NiMoO₄ (C2/m)
Band gap: 2.2 eV

CsNiI₃
Band gap: 1.47 eV

NiZr₂
Band gap: 0 eV

NiAl₂O₄
Band gap: 3.34 eV

Ni₂₁Zr₈
Band gap: 0 eV

YNiGe₃
Band gap: 0 eV